CuLaPbS3 has a 1.5 eV energy gap.

La2IOs2 has an energy gap of 0 eV. It is a metal.

The energy gap is 5.35 eV in lanthanum oxybromide, against 2.0 eV in LaS3Y.